Values from experiment

composition & method & value [1 (ratio R/R0)] \\
\hline
Ag (Fm-3m, 295 K): Electrical resistance of silver at a nominal pressure of 4.89 GPa (Bridgman's 1952 pressure scale) divided by its zero-pressure resistance; below 1 means compression lowers it; resistance, not corrected for the sample's change of size & experiment & 0.864 \\